The conduction band of SnIn₄S₈ lies around 2.0 eV above its valence band. Sr₂SnSe₃F₂ exhibits a band gap of approximately 2.24 eV. For KInSnS₄, $E_g$ = 2.3 eV. CsSnBr2.01Cl0.99 ($E_g$ = 2.1 eV) is a semiconductor. KGaSnS₄ possesses a band gap of approximately 2.1 eV. For NaSnP, the band gap is 0.95 eV. PdSn is a metal ($E_g$ = 0 eV). The valence and conduction bands of Nb₂SnO₆ are separated by around 2.3 eV. CaSnN₂ is a semiconductor. Its band gap is approximately 2.3 eV. RbSnAsS₅'s band gap is approximately 2.07 eV.